Bi₂TeSe₂ is known to have a bandgap of about 0.25 eV.

CeSbSe₂O is a semiconductor. Its bandgap is 0.6 eV.

Cu2.95SbSe4 is a narrow-gap material with a bandgap of approximately 0.29 eV.

Take the bandgap of Pb₂V₂Se₂O₁₁ to be 2.39 eV.

It takes 1.92 eV to lift an electron across the bandgap of SnS1.74Se0.26.

For Ga0.8In1.2Se3, the bandgap is 2.19 eV.

The valence and conduction bands of Nb₃Se₅Cl₇ are separated by 1.49 eV.

It takes around 1.71 eV to lift an electron across the bandgap of K₂ZnSn₂Se₆.

How wide is the bandgap in Fe₂SiSe₄? It's about 0.66 eV.

The bandgap in Li₂BaSnSe₄ amounts to approximately 2.18 eV.